Table 4. Band gap of some solids
Material	Eg (eV)
CeIr2B2	0
W5SiB2	0